Measured properties

- Zn(SbO3)2 (P42/mnm, 5e+17 carriers per cm³, Hall, 295 K): electron mobility (lab-measured) 30 cm²/(V s)
- CdS (P63mc, 295 K): electron mobility (lab-measured) 250 cm²/(V s)
- Cs2SnI6 (Fm-3m, polycrystal, 5.6e+16 carriers per cm³, Hall, 300 K): electron mobility (lab-measured) 9 cm²/(V s)
- In4Se3 (Pnnm, polycrystal, 4e+16 carriers per cm³, Hall, 298 K): electron mobility (lab-measured) 189 cm²/(V s)
- Fe3O4 (Fd-3m, film, 200 nm, 1.6e+22 carriers per cm³, Hall, 295 K): electron mobility (lab-measured) 0.09 cm²/(V s)
- IrSb3Pt0.004 (Im-3, 1.3e+18 carriers per cm³, Hall, 295 K): electron mobility (lab-measured) 72 cm²/(V s)
- InSe (R3m, 3.2e+14 carriers per cm³, in the basal plane, Hall, 295 K): electron mobility (lab-measured) 1390 cm²/(V s)
- ZnS (F-43m, 295 K): electron mobility (lab-measured) 110 cm²/(V s)
- Ba0.995La0.005SnO3 (Pm-3m, Hall, 300 K): electron mobility (lab-measured) 300 cm²/(V s)
- PbS (Fm-3m, 295 K): electron mobility (lab-measured) 500 cm²/(V s)
- C (Fd-3m, drift, 295 K): electron mobility (lab-measured) 2750 cm²/(V s)
- Ag2S (P21/c, polycrystal, Hall, 300 K): electron mobility (lab-measured) 60 cm²/(V s)
- BiTeI (P3m1, 4.6e+19 carriers per cm³, in the basal plane, Hall, 300 K): electron mobility (lab-measured) 242 cm²/(V s)
- GaAs (F-43m, Hall, 295 K): electron mobility (lab-measured) 9000 cm²/(V s)
- In2Se3 (P61, polycrystal, 95% dense, 3.6e+14 carriers per cm³, Hall, 295 K): electron mobility (lab-measured) 26.57 cm²/(V s)
- In0.99Ga0.01As (F-43m, Hall, 300 K): electron mobility (lab-measured) 14000 cm²/(V s)
- Zn(GaO2)2 (Fd-3m, Hall, 295 K): electron mobility (lab-measured) 107 cm²/(V s)
- Mg3Sb1.5Bi0.49Te0.01 (P-3m1, Hall, 295 K): electron mobility (lab-measured) 134.8 cm²/(V s)
- P (Cmce, polycrystal, Hall, 295 K): electron mobility (lab-measured) 220 cm²/(V s)
- Al0.005Pb0.995Te (Fm-3m, Hall, 300 K): electron mobility (lab-measured) 750 cm²/(V s)
- As2Se3 (P21/c, along b, drift, 295 K): electron mobility (lab-measured) 80 cm²/(V s)
- In0.69Al0.31As0.41Sb0.59 (F-43m, 5.5e+16 carriers per cm³, Hall, 295 K): electron mobility (lab-measured) 2700 cm²/(V s)
- Ca2N (R-3m, 1.4e+22 carriers per cm³, Hall, 300 K): electron mobility (lab-measured) 160 cm²/(V s)
- ZrCo0.91Pd0.09Bi (F-43m, 98.8% dense, 5.2e+20 carriers per cm³, Hall, 295 K): electron mobility (lab-measured) 10.3 cm²/(V s)